Band gap
- SnTe(PbSe)₄: 0.14 eV
- LaFS0.51Se0.49: 2.35 eV
- AgBiSe₂: 0.6 eV
- CuInSnSe₄: 0.71 eV
- Cu₂BaSiSe₄: 2.62 eV
- SnS1.74Se0.26: 1.92 eV